K4GeSe4
Gap: 2.46 eV

K3AgSn3Se8
Gap: 1.8 eV

(K3I)SmB12(GaS4)3
Gap: 2.35 eV

KSmGeSe4
Gap: 2.2 eV

KBe2BO3F2
Gap: 8.43 eV

KSbS2
Gap: 1.67 eV